Measured properties

formula & method & optical gap [eV] \\
\hline
Cs2NaYI6 (P21/c, powder, diffuse reflectance) & experiment & 3.6 \\
Ce4Se3O4 (Amm2, powder, diffuse reflectance) & experiment & 1.7 \\
C2H8CdI2N4S2 (P21/c, ultraviolet cut-off of the transmission spectrum) & experiment & 3.8 \\
ZnO0.976F0.024 (P63mc, film, transmittance) & experiment & 3.4 \\
Cs2CdCl4 (I4/mmm, nanostructure, 11 nm, Ruddlesden-Popper n=1, diffuse reflectance UV-vis) & experiment & 4.9 \\
MoSe2 (P63/mmc, monolayer, 2H monolayer, photoluminescence, 5 K) & experiment & 1.6 \\
WS1.66Se0.40 (P-6m2, 1 layer, optical absorption edge) & experiment & 1.9 \\
Zn0.96Al0.04O (P63mc, film, optical transmission) & experiment & 3.3 \\
WSe2 (P63/mmc, monolayer, monolayer 1H, photoluminescence, 300 K) & experiment & 1.7 \\
Hg3AsS4Br (P63mc, taken as an indirect gap, at room temperature, from a Tauc plot of absorption, on a single crystal) & experiment & 2.4 \\
Cu3SbSe3 (Pnma, roughly, from a Tauc plot for an indirect gap, at room temperature, by optical absorption, on a powder) & experiment & 0.9 \\
Cs2SnCl5.77Br0.23 (Fm-3m, diffuse reflectance) & experiment & 4.6 \\
Na2FeH4C5(N2O)3 (Pnnm, polarized absorption, along c, 100 K) & experiment & 2.5 \\
CoSbS (Pbca, roughly, below 200 K, by extrapolating the optical absorption edge, on a single crystal) & experiment & 0.6 \\
SiO2 (P3221, low-loss EELS onset) & experiment & 9.7 \\
NaSc(SeO3)2 (Pnma, UV-vis diffuse reflectance, 298 K) & experiment & 5.5 \\